Table 5. Bandgap of some solids
Material	$E_g$ (eV)
LaNi2P2	0
nickel arsenide	0
ScNiSb	0.38
TlNi2S2	0